LaRu4P12 is a metal (E_g = 0 eV). What is the band gap of PrRu4Sb12? It has none, as it is a metal. RuSi0.5Ge0.5 has a band gap of 0.2 eV. B2Ru3Th is a metal, with no band gap.